Measured properties

SrClF (P4/nmm): Linear slope of the lattice constant c with Cl fraction x in SrFCl(x)Br(1-x), for x from 0 to 1; negative means c shrinks as Cl replaces Br, so replacing all Cl by Br lengthens c by 37.9 pm | experimental | value -37.9 pm per unit Cl fraction x